The conduction band of YTiO₃ lies 1.0 eV above its valence band. CBTi (CaBi₄Ti₄O₁₅) possesses a band gap of 3.36 eV. How wide is the band gap in titanium trisulphide? It's around 1.07 eV. What is the band gap of Ti₃Au? It has none, as it is a metal. What is the band gap of BT4? It is 3.7 eV. Re₂₄Ti₅ is metallic, so its band gap is 0 eV.